BaZr0.5Sn0.5O3
Band gap: 4.2 eV

Li2ZrTeO6
Band gap: 4.06 eV